GaAs0.4P0.6
Gap: 2.1 eV

cadmium germanium diphosphide (CdGeP₂)
Gap: 1.8 eV

CaPd₂P₂
Gap: 0 eV

Cs₆Sn₂Se₄(PSe₅)₂
Gap: 2.09 eV

Ag₆Ge₁₀P₁₂
Gap: 0.76 eV

Al1.04In0.96P2
Gap: 2.3 eV